Laboratory data

[measured] AgAlS2 (I-42d, 573 K): Pressure applied at 300 °C to transform chalcopyrite AgAlS2-I (I-42d) into the trigonal high-pressure phase AgAlS2-II (P3m1); a synthesis condition, not a reversed equilibrium boundary: value = 25 kbar
[measured] GeS (Pnma, orthorhombic Pnma to monoclinic P21/m): structural transition from Pnma to P21/m: value = 90 kbar
[measured] AlNi3 (Pm-3m): Critical hydrostatic pressure at which ferromagnetic order in Ni3Al vanishes (Curie temperature extrapolates to zero), located by the peak in the T^2 coefficient of the resistivity (uncertainty 2 kbar): value = 82 kbar
[measured] NiS (P63/mmc): Critical pressure above which the antiferromagnetic phase of hexagonal NiS is suppressed, so that the resistivity shows no anomaly against temperature: value = 20 kbar
[measured] K2WO4 (C2/m): Approximate applied pressure at which compressed K2WO4 changes from its ambient monoclinic phase to a high-pressure phase, as seen in its Raman spectra (external pressure up to about 45 kbar, not biaxial strain; compression counted positive): value = 13 kbar
[measured] V2O3 (R-3c, rhombohedral metal to monoclinic insulator): critical pressure above which the metallic state is stable down to the lowest temperature: value = 26 kbar
[measured] LaAu0.970Sb2 (P4/nmm, tetragonal ZrCuSi2 type, 0 K): suppression of CDW1 to zero temperature: value = 17 kbar
[measured] NiS2 (Pa-3, cubic): Mott insulator to metal transition at low temperature: value = 30 kbar
[measured] C2HgN2S2 (C2/m): Approximate pressure down to which the high-pressure phase II of Hg(SCN)2 persists on decompression before reverting to the ambient monoclinic phase I (hysteresis of the first-order transition that occurs near 35 kbar on compression): value = 3 kbar
[measured] Pb (Fm-3m, 295 K): Pressure at which compressed fcc lead transforms to the hcp phase at room temperature (recommended experimental value, uncertainty 6 kbar): value = 134 kbar
[measured] RbCl (Fm-3m): Pressure at which RbCl transforms from the rock-salt (B1) structure to the CsCl-type (B2) structure: value = 4.9 kbar